The energy gap of PbGa2S4 (2.38 eV) is narrower than that of BGSe (2.64 eV). Gallium(III) telluride is characterized by an energy gap of around 1.1 eV. The energy gap in Li5GaSe4 amounts to around 3.2 eV.